The band gap is 2.91 eV for C₂₀H₆F₁₂N₂S₂, 2.5 eV for Ag₂CO₃, 0 eV for LuC₂ and 2.92 eV for AgH₃C₄IN.